CoGa₂O₄
Band-gap energy: 3.55 eV

CoTa₂O₆
Band-gap energy: 3.22 eV